CaAlSi has a band gap of 0 eV. It is a metal.

How wide is the band gap in Ca₃Fe₂Cl₂O₅? It's approximately 2.08 eV.

Consider Ca(ZnSb)₂, which has a band gap of 0.26 eV.

Calcium pyroniobate exhibits a band gap of 4.3 eV.

With a band gap of approximately 8.3 eV, dicalcium pyrophosphate is an insulator.

Ca₅Mg₄(VO₄)₆ possesses a band gap of 2.59 eV.

Consider Ca₃Cu₂O₄Cl₂, which has a band gap of approximately 1.4 eV.

Another example is calcium monoselenide (CaSe), with a band gap of 3.85 eV.

Consider CaZn₂N₂, which has a band gap of 1.9 eV.

E_g(Ca₅Bi₂(NH)₂) = 0.94 eV.